| Compound | Band gap (eV) |
|---|---|
| Ba0.999Eu0.001ClI | 6.26 |
| EuCu₂SnSe₄ | 1.55 |